Sr3GeOSe4
Band gap: 3.52 eV

Sr(ZnSb)2
Band gap: 0.27 eV